AlFe has a band gap of 0 eV. It is a metal. It takes 2.58 eV to lift an electron across the band gap of C16H22Br6F2N2Sn. The band gap of LaFS0.51Se0.49 (2.35 eV) is narrower than that of LaS0.813Se0.187F (2.53 eV). LaSF has a 2.8 eV band gap. E_g(KNiF3) = 6.2 eV.